What is the forbidden gap of BaFe2Al9? It has none, as it is a metal. Ag2BaSnSe4 possesses a forbidden gap of approximately 1.42 eV. BaGa4Se7 possesses a forbidden gap of 2.64 eV. BaC6 is a metallic conductor, and has no forbidden gap.